It takes about 3.7 eV to lift an electron across the energy gap of LiLaMgWO₆. SnWO₄ (α)'s energy gap is approximately 1.7 eV. The energy gap in NaBi(WO₄)₂ amounts to 3.47 eV. NaBiMoWO₈ possesses an energy gap of 3.24 eV.